CePt5 has no energy gap: it is a metal. CeBe13 is a metal (E_g = 0 eV). The conduction band of CeCd3P3 lies about 0.75 eV above its valence band. CsCe2CuSe4's energy gap is 1.55 eV. Ce2Rh3Si5 is metallic, so its energy gap is 0 eV. CeO2 is a wide-gap material with an energy gap of 3.2 eV. CeN is a metal (E_g = 0 eV). CeMg2 has no energy gap: it is a metal. Another example is CaCe2S4, with an energy gap of 2.15 eV. CeFe2Al10 has an energy gap of about 0.06 eV.